Table 2. Energy gap of some solids
Material	$E_g$ (eV)
Li4GeS4	4.13
LiGaTe2	2.31
LiNb0.94Ta0.06O3	3.87
Li4P2S6	3.74
Li2HgGeSe4	2.27
Li2CoSnS4	2.42